Pd3B is a metallic conductor, and has no band gap. The band gap of EuPd2Sb2 is 0 eV, as it is metallic. Pd5Te is a metallic conductor, and has no band gap. What is the band gap of Pd2ZrAl? It has none, as it is a metal. LaPdSi3 has a band gap of 0 eV. It is a metal. YPd2Pb is a metal (Eg = 0 eV). CaPd2P2 is a metal, with no band gap. LiPd2Ge has no band gap: it is a metal. U2Pd2In is a metal (Eg = 0 eV). SrPd2Bi2 is a metal (Eg = 0 eV).